Consider Bi2GaNbO7, which has a band gap of 2.75 eV. What is the band gap of Cu0.675Ga0.62Ge0.365S2? It is approximately 2.24 eV. Ga0.2In0.8Sb possesses a band gap of approximately 0.23 eV. Ga5V2 has no band gap: it is a metal. For lithium gallium ditelluride, the band gap is about 2.31 eV. Zn0.9Ga0.1N0.1O0.9 (Eg = 2.82 eV) is a semiconductor. LiGaGe2Se6 is characterized by a band gap of 2.64 eV. Cu0.665Ga0.635Ge0.36S2's band gap is 2.28 eV. Ir2Ga9 is metallic, so its band gap is 0 eV. Strontium gallate (SrGa2O4) has a band gap of approximately 4.7 eV.